Table 6. Bandgap of some solids
Material	Eg (eV)
V3Re	0
Rh2Sr	0
RhP2	1.0
La3Rh4Pb13	0
ZnRh2O4	2.2
RhZr	0